| Material | Band gap (eV) |
|---|---|
| Ba2InSbSe5 | 1.92 |
| Ba2ZnS3 | 3.18 |